Reported measurements

Task: give the experimental result for ZnSb (Pbca, 300 K).
Answer: Poisson's ratio 0.253

Q: What Poisson's ratio has been measured for Ho (P63/mmc)?
A: 0.234.

Task: give the experimental result for CoSb3 (Im-3).
Answer: Poisson's ratio 0.22

Q: What Poisson's ratio has been measured for Fe (Im-3m, 298 K)?
A: 0.292.

Q: What Poisson's ratio has been measured for SnS (Pnma, polycrystal, 97% dense)?
A: 0.251.

Task: give the experimental result for Ni (Fm-3m, polycrystal, 295 K).
Answer: Poisson's ratio 0.31

Q: What Poisson's ratio has been measured for SiC1.017B0.015 (P63mc, 6-layer polytype, 98% dense, 293 K)?
A: 0.16.

Task: give the experimental result for Eu2ZnSb2 (P63/mmc, ceramic, hexagonal, Zn site half occupied).
Answer: Poisson's ratio 0.23

Task: give the experimental result for Fe (Im-3m).
Answer: Poisson's ratio 0.2888

Task: give the experimental result for SiC1.017B0.019 (F-43m, 96.7% dense).
Answer: Poisson's ratio 0.17

Task: give the experimental result for UO2 (Fm-3m).
Answer: Poisson's ratio 0.324

Task: give the experimental result for Fe3C (Pnma).
Answer: Poisson's ratio 0.301